| Crystal | Bandgap (eV) |
|---|---|
| UAuCu4 | 0 |
| UPd2In | 0 |
| Pd2SnU2 | 0 |
| URu2Si2 | 0 |
| UAu2In | 0 |
| U3Si | 0 |
| Hg3Te2UCl6 | 2.6 |
| UO2 | 2.1 |
| UPt | 0 |
| UPtGa5 | 0 |